Table 9. Forbidden gap of some solids
Material	Eg (eV)
Pb₄SCl₆	2.5
SnS0.83Se1.17	1.53